formula	value (experimental) [cm-1]
ZnCu2GeSe4 (I-42m, film): Raman frequency of a second mode ascribed to mixed S-Se vibration in Cu2ZnGeSe4, a shoulder with 27% of the Se replaced by S that grows as the S fraction rises to about 50%	241
UO2 (Fm-3m, film, 17 nm, 295 K): Approximate T2g Raman wavenumber (not a shift) at room temperature of a 17 nm (001) film strained -0.237% in plane (compressive) and -0.767% out of plane. The film is oxygen-rich (UO2.23, estimated from its cell volume), so its difference from bulk UO2 is not due to strain alone	470
TiO2 (Pnma, powder): Wavenumber (approximate) of the strongest Raman band of cotunnite-type TiO2 compressed to 38(4) GPa at room temperature; the value at that pressure, not a shift	252
ZrN (Fm-3m): Frequency of the optical-band Raman peak (phonon density-of-states maximum) under a pressure of 27 GPa, up from 506 cm-1 at 0.2 GPa	547
InAs (F-43m, 25 K): Frequency of the local vibrational mode of isolated, dilute 12C substituting for As in InAs, at 25 K	530